Reported measurements

[experimental] PbTe0.9996I0.0004 (Fm-3m, diffuse reflectance (DRIFTS), 295 K): optical gap = 0.3 eV
[experimental] NiPS3 (C2/m, nanostructure, 5 layers, absorbance onset): optical gap = 1.5 eV
[experimental] MoSe2 (P63/mmc, monolayer, photoluminescence, 300 K): optical gap = 1.56 eV
[experimental] TaNO (P21/c, at an unstated temperature, by diffuse reflectance): optical gap = 2.4 eV
[experimental] Mo0.83W0.17S2 (P63/mmc, 1 layer, A exciton in transmission, 0 K): optical gap = 1.94 eV
[experimental] TbCrO3 (Pnma, from a Tauc plot for a direct gap, at an unstated temperature, by diffuse reflectance, on a powder): optical gap = 3.27 eV
[experimental] LiGe2N3 (Cmc21, at room temperature, by diffuse reflectance, on a powder): optical gap = 3.9 eV
[experimental] Cs3Sb2Cl9 (P-3m1, UV-vis absorption, 295 K): optical gap = 2.86 eV
[experimental] Y3Al5O12 (Ia-3d, host exciton peak, 295 K): optical gap = 6.9 eV
[experimental] SrHgGeSe4 (Ama2, at an unstated temperature): optical gap = 2.42 eV
[experimental] Rb2SnCl6 (Fm-3m, powder, diffuse reflectance): optical gap = 4.42 eV
[experimental] Cs2In2Cl6 (I4/m, charge-ordered distorted double perovskite, optical absorbance, 300 K): optical gap = 3.0 eV